{"formula": "NiS (P63/mmc, powder): Equilibrium temperature of the structural transition of stoichiometric NiS between millerite (R3m, stable below) and the NiAs type (P63/mmc, stable above), uncertainty 3 degrees", "source": "experimental", "value [degrees C]": 379}
{"formula": "SrTiO3 (Pm-3m): Temperature of the second-order structural transition, the highest seen up to 1000 degrees C, in SrTi0.25Hf0.75O3 (three quarters of the Ti replaced by Hf), below which the perovskite is distorted (orthorhombic Pnma at room temperature); with a quarter of the Ti replaced it is cubic from room temperature up", "source": "experimental", "value [degrees C]": 750}